Laboratory data

EuCoGe3 (I4mm, of the Eu moments, by susceptibility, heat capacity and resistivity, on a single crystal, for Eu) was studied experimentally, and its Néel temperature equals 15.4 K.
As measured, Er2BaNiO5 (Immm, from the heat capacity, on a polycrystal) is found to have a Néel temperature of 32 K.
FeSn2 (I4/mcm, by neutron diffraction, on a powder) was studied experimentally, and its Néel temperature equals 384 K.
UMnO4 (Imma, of the Mn moments, for Mn) was studied experimentally, and its Néel temperature equals 12 K.
As measured, TbP (Fm-3m, by neutron diffraction) is found to have a Néel temperature of 7.3 K.
CrCl3 (R-3, with ferromagnetic order within the layers from about 18 K, from the magnetic susceptibility, on a single crystal) was studied experimentally, and its Néel temperature equals 14 K.
PuPt3 (Pm-3m, by magnetic susceptibility and resistivity) was studied experimentally, and its Néel temperature equals 40 K.
Ge2NdRu2 (I4/mmm, of the Nd moments, by heat capacity and resistivity, for Nd) was studied experimentally, and its Néel temperature equals 17 K.
MnTe (P63/mmc, by neutron diffraction, on a single crystal) was studied experimentally, and its Néel temperature equals 306.8 K.
UCo2Ge2 (I4/mmm, of the U moments, for U) was studied experimentally, and its Néel temperature equals 175 K.
As measured, NiBr2 (R-3m) is found to have a Néel temperature of 52 K.
CuErIn (P-62m, by magnetic susceptibility) was studied experimentally, and its Néel temperature equals 3.1 K.